Table 8. Bandgap of some solids
Material	E_g (eV)
Mo6S6Br2	0
Fe2Mo3O8	1.0